Co(SbO3)2 is known to have a forbidden gap of about 1.82 eV.

Ga0.877In0.123As0.112Sb0.888 has a wider forbidden gap (0.58 eV) than In0.14Ga0.86Sb (0.55 eV).

What is the forbidden gap of NaSb? It is 0.82 eV.

What is the forbidden gap of Sb1.97Cr0.03Te3? It is approximately 0.17 eV.

The forbidden gap of CeAuSb2 is 0 eV, as it is metallic.